Li2CdSnSe4
Forbidden gap: 2.2 eV

AgCd2GaSe4
Forbidden gap: 1.7 eV

EuCdGeS4
Forbidden gap: 2.5 eV

Zn0.97Cd0.03Se
Forbidden gap: 2.66 eV

CdGaInS4
Forbidden gap: 2.58 eV

Cd2P2Se6
Forbidden gap: 2.28 eV

Cd0.877Zn0.123Te
Forbidden gap: 1.58 eV

CdGa2Se4
Forbidden gap: 2.43 eV

CdSe
Forbidden gap: 1.74 eV

BaCdGeSe4
Forbidden gap: 1.77 eV